$E_g$(BiRhO3) = 1.3 eV.

Consider lead bismuth oxybromide (PbBiO2Br), which has a band gap of 2.47 eV.

BiB2O4F is known to have a band gap of 4.43 eV.

KBiS2 (alloy) is a semiconductor. Its band gap is about 1.23 eV.

The accepted value for the band gap of Bi4BrI3O4 is 1.78 eV.

The band gap is 4.55 eV in Bi(BO2)3, against 0.94 eV in Ca5Bi2(NH)2.

The accepted value for the band gap of BiOBr0.125I0.875 is 1.75 eV.

BiPd2 is a metallic conductor, and has no band gap.

Sr0.5Rb0.5BiO3 is metallic, so its band gap is 0 eV.